Values from experiment

NaScSe2O6 (Pnma, 298 K) | measured | unit cell a = 12.807 Å, b = 5.465 Å, c = 8.141 Å, 14.24 Å³ per atom
LiMnO2 (Pmmn, powder) | measured | unit cell a = 2.806 Å, b = 4.575 Å, c = 5.751 Å
In0.708Pd0.808Au0.484 (Pm-3m) | measured | unit cell a = 3.242 Å
BaCINO (Pnma, 298 K) | measured | unit cell a = 8.545 Å, b = 4.746 Å, c = 11.601 Å, 23.53 Å³ per atom
CuMn3As2 (Pnma) | measured | unit cell a = 13.133 Å, b = 3.823 Å, c = 7.352 Å
Nb2In0.2Sn0.8C (P63/mmc, 293 K) | measured | unit cell a = 3.224 Å, c = 13.907 Å
KNaSe (Pnma) | measured | unit cell a = 8.063 Å, b = 4.817 Å, c = 8.651 Å, 28.00 Å³ per atom
YH9C5N2O8 (C2221, 296 K) | measured | unit cell a = 6.675 Å, b = 18.394 Å, c = 8.457 Å, 10.38 Å³ per atom